Values from experiment

In the laboratory, Na6MnS4 (P63mc) shows a unit cell of a = 8.996 Å, c = 6.951 Å, 22.14 Å³ per atom.
In the laboratory, KLa(WO4)2 (I41/a, 300 K) shows a unit cell of c = 12.141 Å.
According to lab measurements, Mn3H4C4P2O10 (P-1, 293 K) has a unit cell of 10.93 Å³ per atom.
In the laboratory, PrOs4As12 (Im-3) shows a unit cell of a = 8.531 Å.
In the laboratory, VBiO4 (Pbcn) shows a unit cell of a = 5.05 Å, b = 12.011 Å, c = 5.319 Å, 13.44 Å³ per atom.
According to lab measurements, H9RhN3Cl3 (P21/m, 300 K) has a unit cell of 11.19 Å³ per atom.
According to lab measurements, La2C3.025 (I-43d) has a unit cell of a = 8.818 Å.
According to lab measurements, C2HO2Br3 (C2/c, 133 K) has a unit cell of 19.52 Å³ per atom.
According to lab measurements, Sc2TeSe2O10 (P21/c, 298 K) has a unit cell of 14.64 Å³ per atom.
According to lab measurements, Nb4Pt0.14SiSb2 (I4/mcm, doped, tetragonal defect W5Si3-type, 160 K) has a unit cell of a = 10.38 Å, c = 4.935 Å.
In the laboratory, Cu3NbS4 (P-43m, powder) shows a unit cell of a = 5.501 Å.
In the laboratory, C26H12Br4GaO2S12 (C2/c, 293 K) shows a unit cell of 15.35 Å³ per atom.
In the laboratory, Sm4NiMg (F-43m) shows a unit cell of a = 13.865 Å.
In the laboratory, Cu2ZnSnS4 (I-4, powder) shows a unit cell of a = 5.425 Å, c = 10.867 Å.
In the laboratory, LiPN2 (I-42d) shows a unit cell of a = 4.575 Å, c = 7.118 Å.
According to lab measurements, LiLa2NbO6 (P21/c, powder, 293 K) has a unit cell of a = 5.616 Å, b = 5.767 Å.